The valence and conduction bands of GaCuO2 (Pna21) are separated by 1.47 eV. The gap of Cu0.11Li0.89GaO2 is approximately 3.0 eV. The gap of EuErCuS3 is around 1.93 eV. Sr2CuO3 exhibits a gap of 1.5 eV. For CuInS2, the gap is 1.53 eV. It takes approximately 0.71 eV to lift an electron across the gap of CuInSnSe4.